Experimental results

BP (F-43m, calorimetric) was studied experimentally, and its Debye temperature equals 950 K. AlN (P63mc, elastic) was studied experimentally, and its Debye temperature equals 967 K. MnRhBi3 (Cmmm, orthorhombic layered, calorimetric) was studied experimentally, and its Debye temperature equals 107 K. As measured, YNi2B2C (I4/mmm, body-centred tetragonal borocarbide, elastic) is found to have a Debye temperature of 525 K. LaPt3Si (P4mm, tetragonal CePt3B-type, calorimetric) was studied experimentally, and its Debye temperature equals 255 K. CrSb (P63/mmc, calorimetric) was studied experimentally, and its Debye temperature equals 318 K. In0.927Te (Fm-3m, calorimetric) was studied experimentally, and its Debye temperature equals 168 K. MgSiN2 (Pna21, polycrystal, elastic) was studied experimentally, and its Debye temperature equals 900 K.